| Crystal | $E_g$ (eV) |
|---|---|
| Ba₂Cd₂Cu₂S₅ | 2.21 |
| BaZnBi₂ | 0 |
| BaSn₂S₅ | 2.35 |
| BaPt₂Sb₂ | 0 |
| Ba₂CoO₂Ag₂Se₂ | 1.49 |
| BaGdCuSe₃ | 1.96 |
| Ba₃In₂Ag₂Se₂O₅ | 1.44 |
| BaAu₂S₂ | 2.49 |
| Ba₃In₂O₆ | 2.8 |
| BaTeO₃ (P21/m) | 3.7 |